Consider C18H10Cl2O2S2, which has a band gap of approximately 2.08 eV.

TiH2 is a metal, with no band gap.